Reported measurements

LaMg2Ni (Cmcm) | measured | unit cell a = 4.227 Å, b = 10.303 Å, c = 8.36 Å
In2Ge2O7 (C2/m) | measured | unit cell 12.54 Å³ per atom
Mn3ReO6 (P21/c, 120 K) | measured | unit cell b = 5.387 Å
KBi2 (Fd-3m) | measured | unit cell a = 9.522 Å
Gd4Si2S3O7 (I41/amd) | measured | unit cell a = 11.775 Å, c = 13.783 Å, 14.93 Å³ per atom
C26H12Cl4GaO2S12 (C2/c, 293 K) | measured | unit cell 14.95 Å³ per atom
Sr2CaMoO6 (P21/c) | measured | unit cell 13.79 Å³ per atom
Ca3Al2Si3O12 (Ia-3d) | measured | unit cell a = 11.845 Å, 10.39 Å³ per atom
Sb2Se3 (Pnma, powder) | measured | unit cell a = 11.781 Å, b = 3.977 Å, c = 11.631 Å
Mg0.7Cu0.3Ti2O5 (Cmcm) | measured | unit cell a = 3.749 Å, b = 9.752 Å, c = 9.983 Å
Ni59Pt41 (Fm-3m) | measured | unit cell a = 3.72 Å
Gd3Mg0.5SiS7 (P63) | measured | unit cell a = 9.957 Å, c = 5.634 Å
C4H3O2 (P-1, 298 K) | measured | unit cell 9.85 Å³ per atom
H11C6N3 (C2/c, 193 K) | measured | unit cell 8.64 Å³ per atom
Ca3Sc2Si3O12 (Ia-3d) | measured | unit cell a = 12.22 Å, 11.40 Å³ per atom
LaCo0.75Fe0.25O3 (R-3c) | measured | unit cell a = 5.455 Å, c = 13.191 Å
TbBi2IO4 (P4/mmm) | measured | unit cell a = 3.913 Å, c = 9.573 Å, 18.33 Å³ per atom
EuTe (Fm-3m) | measured | unit cell a = 6.594 Å
YAg (Pm-3m) | measured | unit cell a = 3.61 Å, 23.52 Å³ per atom
MoO3 (Pnma, orthorhombic alpha, Pbnm setting) | measured | unit cell a = 3.97 Å, b = 13.86 Å, c = 3.71 Å
ZrNi5 (F-43m, powder) | measured | unit cell a = 6.71 Å
C13H7ClNO2 (P-1, 296 K) | measured | unit cell 11.18 Å³ per atom
CuF2(H2O)2(C4H4N2) (P21/c, monoclinic, ambient-pressure phase) | measured | unit cell a = 7.693 Å, b = 7.557 Å, c = 6.897 Å
MnV2HPb2O9 (P21/m, 293 K) | measured | unit cell 12.91 Å³ per atom
Ba2WO3F4 (Cc) | measured | unit cell b = 9.361 Å
LiFeW2O8 (C2/c, powder, monoclinic wolframite-type double tungstate, 300 K) | measured | unit cell a = 9.3 Å, b = 11.43 Å, c = 4.907 Å
Sc2CdS4 (Fd-3m) | measured | unit cell a = 10.726 Å
RbCO2N4 (C2/c, 153 K) | measured | unit cell 13.92 Å³ per atom
PrCd2 (P-3m1) | measured | unit cell a = 5.043 Å, c = 3.445 Å, 25.29 Å³ per atom
LaSn1.5Pb1.5 (Pm-3m) | measured | unit cell a = 4.837 Å
H2C4S2N3 (P-1, 293 K) | measured | unit cell 12.84 Å³ per atom
DyMg3 (Fm-3m) | measured | unit cell a = 7.267 Å, 23.99 Å³ per atom